Experimental results

- LiNbO3 (R-3, powder): unit cell (measured) a = 5.212 Å, c = 14.356 Å
- SrGa2Te4 (I4/mcm, 295 K): unit cell (measured) a = 8.219 Å, c = 6.727 Å
- Cr2CoO4 (Fd-3m): unit cell (measured) a = 8.335 Å, 10.34 Å³ per atom
- BaSbClO2 (Cmcm): unit cell (measured) a = 5.849 Å, b = 12.793 Å, c = 5.514 Å
- BaMn2V2O8 (I41/acd): unit cell (measured) a = 12.556 Å, c = 8.594 Å, 13.03 Å³ per atom
- C5H4O2N3Cl (Pnma, 296 K): unit cell (measured) a = 14.596 Å, b = 6.278 Å, c = 7.302 Å, 11.15 Å³ per atom
- Ca2Co2O5 (P21/m, 200 K): unit cell (measured) 11.96 Å³ per atom
- LaCdAsO (P4/nmm): unit cell (measured) c = 9.23 Å
- CeSbSe2O (P4/nmm, powder): unit cell (measured) a = 4.086 Å, c = 14.177 Å
- Ba3ScCO3F7 (Cmcm): unit cell (measured) a = 11.519 Å, b = 13.456 Å, c = 5.974 Å, 15.43 Å³ per atom
- CeSb2 (Cmce, powder, 300 K): unit cell (measured) a = 6.287 Å, b = 6.167 Å, c = 18.242 Å
- CsZnPO4 (Pnma): unit cell (measured) a = 9.194 Å, b = 5.49 Å, c = 9.388 Å, 16.92 Å³ per atom
- CN2 (I-42d): unit cell (measured) a = 6.456 Å, c = 3.426 Å
- Cd0.947Zn0.053O (Fm-3m, film): unit cell (measured) a = 4.669 Å
- CsDyZnSe3 (Cmcm, 153 K): unit cell (measured) a = 4.128 Å, b = 15.767 Å, c = 10.91 Å, 29.59 Å³ per atom
- LuSnAu (F-43m): unit cell (measured) a = 6.565 Å, 23.58 Å³ per atom
- Tm2Si2O7 (C2/m, 293 K): unit cell (measured) a = 6.821 Å, b = 8.906 Å, c = 4.694 Å
- Er2RuIn (P4/mmm, polycrystal): unit cell (measured) a = 3.447 Å, c = 7.504 Å
- TmNi4B (P6/mmm): unit cell (measured) a = 4.96 Å, c = 6.917 Å, 12.28 Å³ per atom
- Ba2HoNbO6 (Fm-3m, polycrystal): unit cell (measured) a = 8.439 Å
- C6H8O6N (P-1, 293 K): unit cell (measured) 9.24 Å³ per atom
- C10H7O5W (P-1, 293 K): unit cell (measured) 11.00 Å³ per atom
- Al0.998Fe0.002HO2 (Cmcm): unit cell (measured) a = 2.867 Å, b = 12.212 Å, c = 3.695 Å
- Sr2CuH6O6 (P21/c, 296 K): unit cell (measured) 9.61 Å³ per atom
- BaFe2P2 (I4/mmm): unit cell (measured) a = 3.84 Å, c = 12.442 Å, 18.35 Å³ per atom
- Gd3Sc2Ga3O12 (Ia-3d, powder, cubic garnet, 300 K): unit cell (measured) a = 12.573 Å
- InP (F-43m, powder, 300 K): unit cell (measured) a = 5.869 Å
- K3NiO2 (P41212, 50 K): unit cell (measured) a = 6.028 Å, c = 13.769 Å
- NiI2 (R-3m, rhombohedral R-3m layered, hexagonal setting, 300 K): unit cell (measured) a = 3.922 Å, c = 19.808 Å
- Cs2GeCl6 (Fm-3m): unit cell (measured) a = 10.21 Å, 29.56 Å³ per atom
- Fe2.8Ti0.2O4 (Fd-3m): unit cell (measured) a = 8.415 Å
- NaScSi2O6 (C2/c, 298 K): unit cell (measured) 11.38 Å³ per atom